[experimental] LaO (Fm-3m, powder): unit cell = a = 5.144 Å
[experimental] DyZnAgP2 (P-3m1): unit cell = a = 4.075 Å, c = 6.63 Å
[experimental] K2CoH8C2O10 (P21/c): unit cell = 10.35 Å³ per atom
[experimental] Pb0.70Sn0.30Se0.70Te0.30 (Fm-3m, rocksalt solid solution): unit cell = a = 6.195 Å
[experimental] Sr3Ir2O7 (C2/c, monoclinic bilayer Ruddlesden-Popper, standard setting, 300 K): unit cell = a = 20.935 Å, b = 5.519 Å, c = 5.51 Å
[experimental] Cs2NaFeF6 (R-3m): unit cell = a = 6.281 Å, c = 30.532 Å, 17.39 Å³ per atom
[experimental] Y(MnSn)6 (P6/mmm): unit cell = a = 5.536 Å, c = 9.015 Å
[experimental] Sb4Pb4S11 (Pbam): unit cell = a = 15.01 Å, b = 15.56 Å, c = 4.068 Å, 25.00 Å³ per atom
[experimental] H3C5Br2N (Pnma, 90 K): unit cell = a = 6.106 Å, b = 6.544 Å, c = 15.82 Å, 14.37 Å³ per atom
[experimental] RbTe (Pbam, powder): unit cell = a = 5.854 Å
[experimental] Hf0.5Nb0.5B2 (P6/mmm): unit cell = a = 3.12 Å, c = 3.4 Å
[experimental] DyWClO4 (C2/m): unit cell = c = 6.856 Å
[experimental] ZnIn2S4 (R3m): unit cell = a = 3.87 Å, c = 74.15 Å, 22.90 Å³ per atom
[experimental] C3H8N10O4 (P-1, 163 K): unit cell = a = 6.553 Å, b = 8.471 Å, c = 9.078 Å
[experimental] CrReO4 (C2/m): unit cell = 10.23 Å³ per atom
[experimental] Ba2YReO6 (Fm-3m, powder, 18 K): unit cell = a = 8.36 Å